SrScCuS3 exhibits a band gap of approximately 2.24 eV.

The band gap of SrSn4 is 0 eV, as it is metallic.

SrNi2As2 has no band gap: it is a metal.

Sr0.95Ti0.95Cu0.05O3 is known to have a band gap of around 3.27 eV.